Cs₂LiYCl₆ is an insulator. Its band gap is about 7.5 eV. Consider Cs2SnCl2.35Br3.65, which has a band gap of about 3.4 eV.